Table 9. Band gap of some solids
Material	$E_g$ (eV)
InSb	0.17
In0.82Ga0.18As	0.54
La3In	0
Yb3In3Ge2Au	0